Indium is a metallic conductor, and has no band gap. Another example is Ir6In32S21, with a band gap of 1.48 eV.